The valence and conduction bands of AlPO₄ are separated by 8.1 eV.

CuBi(WO₄)₂ possesses a band gap of 1.8 eV.

For LaNiPO, the band gap is zero.

What is the band gap of LuFeO₃? It is around 2.06 eV.